compound & method & value [GPa/GPa] \\
\hline
Mg2SiO4 (Pnma): Zero-pressure slope with hydrostatic pressure of forsterite's longitudinal elastic constant along the 10.20 A axis (c22 in Pbnm, c11 in Pnma); positive means stiffening & experiment & 5.42 \\
Hf (P63/mmc, 295 K): Pressure derivative of the adiabatic bulk modulus of hcp Hf, dKs/dP at zero pressure and room temperature, from a finite-strain fit to sound velocities up to 10.4 GPa (positive: stiffens under compression) & experiment & 3.7 \\
Mg2SiO4 (Pnma): Zero-pressure slope with hydrostatic pressure of forsterite's shear constant in the plane of the 4.76 A and 10.20 A axes (c66 in Pbnm, c55 in Pnma); positive means stiffening & experiment & 2.16 \\
Mg2SiO4 (Pnma): Zero-pressure slope with hydrostatic pressure of forsterite's shear constant in the plane of the 10.20 A and 5.98 A axes (c44 in Pbnm, c66 in Pnma); positive means stiffening & experiment & 2.01 \\
BaFI (P4/nmm, powder, 295 K): Slope of the bulk modulus with hydrostatic pressure (not uniaxial stress), dB/dP, from a Murnaghan fit up to 34 GPa at room temperature with B0 = 36 GPa; positive means stiffening under compression (uncertainty 1) & experiment & 6 \\
P3N5 (Imm2, powder, 295 K): Pressure derivative of the bulk modulus, dB/dP at zero pressure, of gamma-P3N5 (positive: stiffens on compression), from a third-order Birch-Murnaghan fit of cell volume between 0 and 32.6 GPa at room temperature (B0 = 116 GPa; uncertainty 0.3) & experiment & 6.6 \\
Hf (P63/mmc, 295 K): Pressure derivative of the isothermal bulk modulus of hcp Hf, dB/dP at zero pressure and room temperature, from an equation-of-state fit with B0 = 112.9 GPa (positive: stiffens under compression) & experiment & 3.29 \\
Ru (P63/mmc, powder): Pressure derivative of the bulk modulus of hcp Ru at zero pressure, B0' = dB/dP (positive = stiffens under compression), from a third-order Birch-Murnaghan fit of room-temperature volumes up to 56 GPa (B0 = 348 GPa; uncertainty in B0' 0.8) & experiment & 3.3 \\
Co (P63/mmc, 300 K): Pressure derivative dC44/dP of the shear elastic constant C44 of hcp Co, linear fit from 0 to 39 GPa of hydrostatic pressure (positive: stiffens under compression) & experiment & 1.38 \\
SnO2 (P42/mnm): Hydrostatic pressure derivative of the bulk modulus, dB/dP (positive: stiffens under compression) & experiment & 5.13 \\
TiB2 (P6/mmm, 295 K): Pressure derivative dK/dP of the adiabatic bulk modulus, from sound speeds up to 13.9 GPa at room temperature with K0 = 232.9 GPa (positive: stiffens on compression; uncertainty 0.24) & experiment & 3.02 \\
Mg2SiO4 (Pnma): Zero-pressure slope with hydrostatic pressure of forsterite's longitudinal elastic constant along the 5.98 A axis (c33 in Pbnm, c22 in Pnma); positive means stiffening & experiment & 5.57 \\
Zr (P63/mmc): Hydrostatic pressure derivative dC12/dP of the adiabatic elastic constant C12 of hcp Zr, linear up to 4.7 kbar (positive = stiffens under compression) & experiment & 3.42 \\
SnO2 (P42/mnm): Hydrostatic pressure derivative of the shear modulus (C11-C12)/2, from data up to 1 GPa (negative: softens under compression) & experiment & -0.74 \\
Co (P63/mmc, 300 K): Pressure derivative dC11/dP of the elastic constant C11 of hcp Co, linear fit from 0 to 39 GPa of hydrostatic pressure (positive: stiffens under compression) & experiment & 6.1 \\
Mg2SiO4 (Pnma): Zero-pressure slope with hydrostatic pressure of forsterite's longitudinal elastic constant along the 4.76 A axis (c11 in Pbnm, c33 in Pnma); positive means stiffening & experiment & 7.22 \\